The band gap is 0 eV for Co2CrAl, 0.35 eV for CoAs2, 3.7 eV for Co(IO3)2, 0 eV for MnFeCoGe, 0 eV for Co, 0 eV for YbGa5Co, 0 eV for Co2Nb, 0 eV for FeCo, 0 eV for CoSn3 and 0 eV for ThGa4Co.